| Compound | Band gap (eV) |
|---|---|
| hafnium indium carbide (Hf2InC) | 0 |
| Tl2InGaTe4 | 0.88 |
| silver indium oxide (AgInO2) | 1.92 |
| Na2In2SiS6 | 3.27 |
| In3GaAs4 | 0.57 |
| CuIn5Se8 | 1.32 |